YbAs is a metal (E_g = 0 eV).

Tl3AsSe3 has an energy gap of 1.3 eV.

The energy gap of MoAs2 is 0 eV, as it is metallic.

Zn3As2 is a semiconductor with an energy gap of 0.93 eV.

Nb3As is a metal (E_g = 0 eV).

The accepted value for the energy gap of NaAsS2 is 2.23 eV.

As2O3's energy gap is 4.0 eV.

The energy gap of ZnSiAs2 (1.7 eV) is narrower than that of BAs (1.82 eV).

AgAsSe2 is a semiconductor with an energy gap of 0.9 eV.